BiCu has a band gap of 0 eV. It is a metal. It takes around 1.5 eV to lift an electron across the band gap of BiSeBr.